Measured properties

FeCo (Pm-3m, film, 295 K): Bulk (volume) uniaxial magnetic anisotropy energy of B2-ordered FeCo stretched along [001] to c/a = 1.20 by in-plane epitaxial compression on Rh(001), at room temperature; positive means the easy axis is the elongated [001] axis by measurement -> value 2.5 1e7 erg/cm3